Table 9. Energy gap of some solids
Material	E_g (eV)
La2Ti2O7	3.8
NiOOH	1.75
ZnS0.7O0.3	3.1
Ca2Sb2O7	4.02
Sr2Nb2O7	3.9
Ba3Y4O9	5.59